## CoF3 (R-3c)
Experimental results
unit cell: a = 5.035 Å, c = 13.219 Å, 12.09 Å³ per atom

## K1.93Mg2.02Cr0.02Si2.00O7 (P-31m)
Experimental results
unit cell: a = 5.076 Å, c = 6.597 Å

## BaBi3 (P4/mmm, powder, tetragonal distorted AuCu3 type, 300 K)
Experimental results
unit cell: a = 5.06 Å, c = 5.13 Å

## Na3PS4 (I-43m, powder)
Experimental results
unit cell: a = 6.978 Å

## MoAl12 (Im-3, powder)
Experimental results
unit cell: a = 7.573 Å

## CaGa2O4 (P21/c)
Experimental results
unit cell: 13.29 Å³ per atom

## UTeAs (I4/mmm)
Experimental results
unit cell: a = 4.148 Å, c = 17.256 Å, 24.74 Å³ per atom

## K3TeF (Pm-3m, powder)
Experimental results
unit cell: a = 5.255 Å

## Tm3Cu4Sn4 (C2/m)
Experimental results
unit cell: 19.97 Å³ per atom

## KCoH10C4N2O7 (P2/c, 173 K)
Experimental results
unit cell: 9.81 Å³ per atom

## MgAgSb (I-4c2, powder, 295 K)
Experimental results
unit cell: a = 9.176 Å, c = 12.696 Å

## B10H21C4ClO2 (P-1, 143 K)
Experimental results
unit cell: 9.19 Å³ per atom

## UTl2Te2O8 (P-1)
Experimental results
unit cell: 18.12 Å³ per atom

## SrVO3 (Pm-3m)
Experimental results
unit cell: a = 3.841 Å, 11.33 Å³ per atom

## Yb(MgSb)2 (P-3m1)
Experimental results
unit cell: a = 4.65 Å, c = 7.54 Å

## TiAu (P4/nmm)
Experimental results
unit cell: a = 3.335 Å, c = 6.028 Å